Experimental results

As measured, C5H4N2 (P-1, 190 K) is found to have a unit cell of 10.21 Å³ per atom.

ErSb (Fm-3m, powder) was studied experimentally, and its unit cell equals a = 6.11 Å.

GeO2 (P42/mnm) was studied experimentally, and its unit cell equals a = 4.395 Å, c = 2.86 Å, 9.21 Å³ per atom.

DyGa (Cmcm) was studied experimentally, and its unit cell equals a = 4.3 Å, b = 10.89 Å, c = 4.067 Å.

ErPO4 (I41/amd) was studied experimentally, and its unit cell equals a = 6.851 Å, c = 5.997 Å, 11.73 Å³ per atom.

As measured, C8H7NS (P21, 150 K) is found to have a unit cell of 11.12 Å³ per atom.

As measured, Li3PO4 (Pnma, powder) is found to have a unit cell of c = 4.93 Å.

Fe7P11O38 (P63, 300 K) was studied experimentally, and its unit cell equals a = 14.45 Å, c = 7.426 Å, 11.99 Å³ per atom.

As measured, CuH6C6N4 (P21/c, 123 K) is found to have a unit cell of 10.61 Å³ per atom.

As measured, MgSiO3 (Pnma) is found to have a unit cell of a = 4.932 Å, b = 6.899 Å, c = 4.775 Å, 8.12 Å³ per atom.

CoCrCu0.5FeNi2 (Fm-3m, fcc solid solution (A1)) was studied experimentally, and its unit cell equals a = 3.575 Å.

As measured, AsI3F6 (P-1) is found to have a unit cell of 24.08 Å³ per atom.

ErPdBi (F-43m, powder, 300 K) was studied experimentally, and its unit cell equals a = 6.595 Å.

LiBaCoF6 (P21/c, powder) was studied experimentally, and its unit cell equals b = 10.263 Å.

As measured, TlInSiS4 (Pnma) is found to have a unit cell of a = 17.038 Å, b = 7.285 Å, c = 11.74 Å, 26.02 Å³ per atom.

As measured, NdPdSb (P63mc, powder) is found to have a unit cell of a = 4.582 Å, c = 7.713 Å.

As measured, LiMn1.25Ti0.75O4 (Fd-3m) is found to have a unit cell of a = 8.308 Å.

C14H15OS (P-1, 293 K) was studied experimentally, and its unit cell equals 9.95 Å³ per atom.

As measured, C3H7PO4N (P-1, 100 K) is found to have a unit cell of 8.92 Å³ per atom.

As measured, ZnH4CSN (Pbca, 295 K) is found to have a unit cell of a = 6.205 Å, b = 17.263 Å, c = 6.393 Å, 10.70 Å³ per atom.

As measured, C7H6BrN3O (P-1, 293 K) is found to have a unit cell of 11.09 Å³ per atom.

As measured, Ti0.995Cu0.005O2 (I41/amd) is found to have a unit cell of a = 3.789 Å, c = 9.545 Å.

Sn0.9Fe0.1O2 (P42/mnm) was studied experimentally, and its unit cell equals a = 4.738 Å, c = 3.184 Å.

HoAl3B4O12 (R32, 100 K) was studied experimentally, and its unit cell equals a = 9.283 Å, c = 7.234 Å, 9.00 Å³ per atom.

As measured, EuPdSb (Pnma) is found to have a unit cell of c = 7.921 Å.

PrSn3 (Pm-3m) was studied experimentally, and its unit cell equals a = 4.716 Å, 26.22 Å³ per atom.

As measured, Ti2P4C2NO17 (P1, 298 K) is found to have a unit cell of 14.56 Å³ per atom.

As measured, GaSe (P63/mmc) is found to have a unit cell of a = 3.742 Å, c = 15.919 Å, 24.13 Å³ per atom.

As measured, K2CrO4 (Pnma) is found to have a unit cell of a = 7.663 Å, b = 5.922 Å, c = 10.388 Å, 16.84 Å³ per atom.

MnPS3 (C2/m, powder, monoclinic layered) was studied experimentally, and its unit cell equals a = 6.077 Å, b = 10.55 Å, c = 6.805 Å.

U4As6Ru7 (Im-3m) was studied experimentally, and its unit cell equals a = 8.305 Å, 16.85 Å³ per atom.

C38H52N2S2 (P-1, 100 K) was studied experimentally, and its unit cell equals a = 6.073 Å.